| Material | $E_g$ (eV) |
|---|---|
| La3Pt4 | 0 |
| Zr5Pt3 | 0 |
| platinum disulfide | 0.95 |
| platinum diarsenide (PtAs2) | 0.5 |
| PtBiTe | 0 |
| BaPtSi3 | 0 |